| Compound | Eg (eV) |
|---|---|
| Pb7Bi4Se13 | 0.29 |
| K2ZnSe2 | 3.4 |
| Sr1.3Pb0.7GeSe4 | 1.65 |
| TlMo6Se8 | 0 |
| LaS0.108Se0.892F | 2.23 |
| Tl4PbSe3 | 0.34 |